Si6H12C4N2O13 (C2/c) | experimental | unit cell 10.09 Å³ per atom